formula	electron–phonon coupling constant (measured)
BaSn5 (P6/mmm, McMillan)	0.65
AuBe (P213, cubic FeSi-type B20, McMillan)	0.54
CaPd2Ge2 (I4/mmm, McMillan)	0.51
Zr2Ni0.7Fe0.3 (I4/mcm, McMillan)	0.57
Re0.4Mo0.6 (Im-3m, McMillan)	0.87
La3Pd4Si4 (Immm, polycrystal, McMillan)	0.52
MgPd2Sb (Fm-3m, polycrystal, McMillan)	0.53
Zr2Ni0.5Fe0.5 (I4/mcm, McMillan)	0.57